La₃Rh₄Pb₁₃ is a metal (Eg = 0 eV). Take the band gap of La₂CuSbS₅ to be 2.06 eV.